EuCo2P2
Band gap: 0 eV

EuErCuS3
Band gap: 1.93 eV

RbEuAsS3
Band gap: 2.0 eV

EuCuBi
Band gap: 0 eV

EuNiGe3
Band gap: 0 eV

EuS
Band gap: 1.65 eV

Eu2O3
Band gap: 4.3 eV

EuAu5
Band gap: 0 eV

KEuPSe4
Band gap: 1.88 eV

Eu3S4
Band gap: 1.7 eV